CaZn₂N₂ is a semiconductor whose energy gap is about 1.9 eV. Na₂FeH₄C₅(N₂O)₃ is a semiconductor whose energy gap is about 2.45 eV. For Ta₂N, the energy gap is zero. For VN0.80, the energy gap is zero.